Take the band gap of SrB4O7 to be 10.33 eV.

What is the band gap of MoC0.5B0.5? It has none, as it is a metal.